PbTe0.5Se0.35S0.15
Bandgap: 0.33 eV

Cd0.245Hg0.755Te
Bandgap: 0.14 eV

Cd0.9Zn0.1Te
Bandgap: 1.57 eV

Sb1.97Cr0.03Te3
Bandgap: 0.17 eV